PbMo₆Se₈ is a metallic conductor, and has no bandgap. SnMo₆Se₈ is a metal, with no bandgap. For MoB, the bandgap is zero. MoC is a metallic conductor, and has no bandgap. HoMo₆S₈ has a bandgap of 0 eV. It is a metal. The conduction band of MoWS₄ lies approximately 1.4 eV above its valence band.